What is the gap of B4Rh4Th? It has none, as it is a metal.

For ErB4Rh4, the gap is zero.